Table 2. Bandgap of some solids
Material	E_g (eV)
Y2Ti2O5S2	1.9
Ge2Y	0
Y2I2C2	0
Y2SiO5	6.69
YTiO3	1.0
YVO3	1.7